| Crystal | $E_g$ (eV) |
|---|---|
| CaPd2As2 | 0 |
| Na2CaV4O12 | 2.92 |
| Ca4Al2O6Fe2As2 | 0 |
| Ca2NiOsO6 | 0.33 |
| Ca3Cu2O4Cl2 | 1.4 |
| Ca3Ti2O7 | 3.94 |